Sr2ScO3F
Bandgap: 5.38 eV

CsSc(SeO3)2
Bandgap: 5.2 eV